The band gap is 0 eV for LaNi2Ge2, 3.5 eV for nickel dibromide (NiBr2), 0 eV for holmium nickel borocarbide, 0.49 eV for hafnium nickel stannide (HfNiSn), 1.5 eV for nickel gallium sulfide (NiGa2S4), 0 eV for SrNi2P2, 0 eV for CeAl4Ni, 0 eV for NiAg2O2, 0 eV for nickel monosilicide and 0 eV for trinickel silicide.